The band gap of BiMn2O5 (1.2 eV) is narrower than that of BaGeOS2 (4.43 eV).

K6Sb12O18(SbS3)2 possesses a band gap of 2.25 eV.

Zinc metastannate has a 3.5 eV band gap.

The band gap of cobalt(III) oxide is around 1.8 eV.

How wide is the band gap in lanthanum oxide bromide? It's 5.35 eV.

CeORuP is metallic, so its band gap is 0 eV.

Eg(BiOBr0.375I0.625) = 1.76 eV.

BiPO4 (P21/c) (Eg = 3.85 eV) is a wide-gap material.

The valence and conduction bands of potassium bismuthate (KBiO3) are separated by 2.04 eV.